Sr3Fe2Cl2O5
Energy gap: 2.2 eV

Cs3Sb0.26Bi1.74Cl9
Energy gap: 2.95 eV

CuAlBr2Cl2
Energy gap: 4.39 eV

Cs3Sb0.96Bi1.04Cl9
Energy gap: 2.83 eV

Cs3Sb1.7Bi0.3Cl9
Energy gap: 2.85 eV

rubidium tetrachloroaurate(III) (RbAuCl4)
Energy gap: 2.37 eV

Ce2CoIn8
Energy gap: 0 eV

YGa5Co
Energy gap: 0 eV

dicobalt germanide
Energy gap: 0 eV

CoTa2
Energy gap: 0 eV